Nb3Be2 has a band gap of 0 eV. It is a metal. For Hg2Nb2O7, the band gap is about 1.8 eV. K7NbAs4 (Eg = 1.8 eV) is a semiconductor. For Nb, the band gap is zero. The band gap in Cu3NbS3.2Se0.8 amounts to 2.43 eV. What is the band gap of GaNb4Se8? It is around 0.12 eV. Al3Nb is a metallic conductor, and has no band gap. NbSiAs has no band gap: it is a metal. Nb3Rh is metallic, so its band gap is 0 eV. CuNb2O6 is a semiconductor whose band gap is 1.9 eV.